The band gap is 0.15 eV for V4O7, 3.41 eV for Pb3MgNb2O9, 3.67 eV for Li2TiTeO6, 1.6 eV for VMoO5, 4.9 eV for Yb2O3, 2.97 eV for NiWO4, 0 eV for TlMo6O17, 3.59 eV for CdMoTeO6, 2.97 eV for Sr2V2O7 and 1.03 eV for Ba3Fe2O5Cu2S2.